Eg(Ta0.5Hf0.5N0.5O1.5) = 2.27 eV. For HfSe₃, Eg = 1.02 eV. HfZn₂ is a metal, with no energy gap. For Hf, the energy gap is zero. HfRh is a metallic conductor, and has no energy gap. The energy gap of HfNb is 0 eV, as it is metallic.